The accepted value for the band gap of Ba3Sn0.87Bi2.13Se8 is 0.79 eV. It takes 3.76 eV to lift an electron across the band gap of Sn0.97Ni0.03O2. Pt₂SnU₂ is metallic, so its band gap is 0 eV. CsSnBr2.01Cl0.99 is a semiconductor with a band gap of about 2.1 eV. The band gap in cadmium tin diarsenide (CdSnAs₂) amounts to about 0.26 eV. The band gap in Cs₂HgSn₃Se₈ amounts to about 1.96 eV.